Some typical values of the band-gap energy are 2.15 eV for Na₈Eu₂(Ge₂S₆)₂, 1.65 eV for Cu₃HoS₃, 1.21 eV for GeS0.15Se0.85 and 2.38 eV for MgY₂S₄.